Values from experiment

- Ir3C8O8 (C2/c): unit cell (measured) 15.83 Å³ per atom
- GdAl0.98Si1.02 (I41/amd): unit cell (measured) a = 4.125 Å, c = 14.426 Å
- Cu2CoGeS4 (I-42m, powder): unit cell (measured) a = 5.296 Å, c = 10.471 Å
- Zn2In2S5 (R3m): unit cell (measured) a = 3.85 Å, c = 46.27 Å, 22.00 Å³ per atom
- VB (Cmcm): unit cell (measured) a = 3.06 Å, b = 8.048 Å, c = 2.972 Å
- NbOI3 (C2): unit cell (measured) a = 14.624 Å, b = 3.991 Å, c = 12.602 Å
- ZrNI (R-3m): unit cell (measured) a = 3.718 Å, c = 31.381 Å
- NbTiZr (Im-3m): unit cell (measured) a = 3.397 Å
- Na2Ti0.94Cr0.06O2.97 (C2/c, doped, beta, monoclinic): unit cell (measured) a = 12.986 Å, b = 13.885 Å, c = 9.5 Å
- CaNiAsHO5 (P212121): unit cell (measured) a = 5.916 Å, b = 7.455 Å, c = 8.955 Å, 10.97 Å³ per atom
- C4H6O (P21, 298 K): unit cell (measured) 8.87 Å³ per atom
- Sc2Co12P7 (P-6): unit cell (measured) a = 8.973 Å, c = 3.531 Å
- AsS (P21/c, 293 K): unit cell (measured) 24.92 Å³ per atom
- RbInAs2O7 (P-1): unit cell (measured) a = 7.845 Å, b = 8.678 Å, c = 10.492 Å
- Na6ZnSe4 (P63mc, powder, 300 K): unit cell (measured) a = 9.311 Å
- KBeP3O9 (P212121): unit cell (measured) a = 7.855 Å, b = 8.61 Å, c = 11.399 Å, 13.77 Å³ per atom
- AsH15C3N2O5 (P21/c, 120 K): unit cell (measured) 8.41 Å³ per atom
- TbMnO3 (Pnma, orthorhombic perovskite, Pbnm setting): unit cell (measured) a = 5.3 Å, b = 5.853 Å, c = 7.399 Å
- Sc2Rh1.01Al2.99 (P63/mmc): unit cell (measured) a = 5.28 Å, c = 8.528 Å
- LaGa6 (P4/nbm): unit cell (measured) a = 6.104 Å, c = 7.705 Å
- MgEr2Se4 (Fd-3m, powder): unit cell (measured) a = 11.509 Å
- CuC6O2N4H4 (P212121, 294 K): unit cell (measured) a = 6.407 Å, b = 9.701 Å, c = 12.398 Å, 11.33 Å³ per atom
- Sr5CaPd6As6 (P63/mmc, 295 K): unit cell (measured) a = 4.238 Å, c = 8.981 Å
- Sb2MoO6 (P-1): unit cell (measured) 14.05 Å³ per atom